Ti2AlN is metallic, so its band gap is 0 eV.

With a band gap of around 4.39 eV, CuAlCl4 is a wide-gap material.

What is the band gap of Al0.08In1.92Se3? It is around 1.8 eV.

The band gap of PuAl2 is 0 eV, as it is metallic.

MoAl3 is a metallic conductor, and has no band gap.

Al0.9In1.1Se3 is characterized by a band gap of about 2.3 eV.

The band gap of BaAlGe is 0 eV, as it is metallic.

Al2Ru is a narrow-gap material with a band gap of 0.3 eV.

CaAl2S4 has a wider band gap (4.63 eV) than SrAlSiH (0.63 eV).